LuCo₂ has no band gap: it is a metal.

The accepted value for the band gap of Lu₂S₃ is 3.18 eV.

Consider Lu0.5Tm0.5VO4, which has a band gap of around 3.66 eV.

LuRh₅ has no band gap: it is a metal.

Li₂BaGeSe₄'s band gap is 2.4 eV.

LiMo₆S₈ has a band gap of 0 eV. It is a metal.